Table 1. Gap of some solids
Material	Eg (eV)
LaRh3Si2	0
RhZr	0
NaRhO2	1.8
RhV3	0
Ti2Rh	0
Cr3Rh	0
Nb3Rh	0
CuRh2Se4	0
RhSi3Th	0
rhodium diphosphide (RhP2)	1.0